Reported measurements

Measurements on Mo (Im-3m, film, body-centred cubic, 295 K) yield a resistivity of 5.31 μΩ cm.
Measurements on V3AsN (Cmcm, polycrystal, 300 K) yield a resistivity of 240 μΩ cm.
Measurements on CrSb (P63/mmc, 300 K) yield a resistivity of 57 μΩ cm.
Measurements on MgNi3C (Pm-3m, polycrystal, 295 K) yield a resistivity of 90 μΩ cm.